Bandgap
- Sr2FeGe2S6O: 2.24 eV
- Sr2CdGe2OS6: 3.13 eV
- Sr2GeGa2S6O: 3.15 eV
- Tl2Ge2S5: 2.6 eV